ZrN (Fm-3m, film): Diffraction angle 2θ (Cu Kα) of the (111) reflection of a rocksalt ZrN film with 48% of the Zr replaced by Ta, up from 33.8 degrees in the pure ZrN film; a higher angle means that Ta contracts the lattice by measurement -> value 34.6 degrees 2θ